The band gap of Cu3NbS3.4Se0.6 is 2.44 eV.

Take the band gap of Cs₂HgGe₃S₈ to be 3.27 eV.